| Crystal | Band gap (eV) |
|---|---|
| KI | 6.2 |
| Sn(IO3)4 | 3.96 |